KBe₂BO₃F₂ is characterized by a bandgap of 8.43 eV.

Consider ZrO₂, which has a bandgap of around 5.8 eV.

With a bandgap of 3.6 eV, Na₂Nb₄O₁₁ is a wide-gap material.

For BiO₂, the bandgap is 2.0 eV.

Consider CsLa₂Ti₂NbO₁₀, which has a bandgap of about 3.85 eV.

For CsZr0.5W1.5O6, the bandgap is 3.5 eV.

Nb₂O₅ ($E_g$ = 3.4 eV) is a wide-gap material.

Ba₂ZnCu₂(SeO)₂ is known to have a bandgap of around 2.22 eV.

Take the bandgap of SrTa₂O₆ (orthorhombic) to be approximately 4.4 eV.

SrSn0.8Al0.2O3 is known to have a bandgap of about 4.0 eV.